Some typical values of the bandgap are 0.74 eV for TlSe, 1.8 eV for Cu2BaSnSeS3, 2.64 eV for LiGaGe2Se6, 4.39 eV for Cd3Se3O10, 0.94 eV for Sn4Se3S, 0 eV for SeTh, 0.31 eV for Dy4Ti(SeO)4, 2.16 eV for Ba4Ga4SnSe12, 2.41 eV for Rb2MnP2Se6 and 2.49 eV for Cs2CdGe3Se8.